Laboratory data

According to lab measurements, KBr (Fm-3m, at 298 K) has a transverse speed of sound of 1.7 km/s.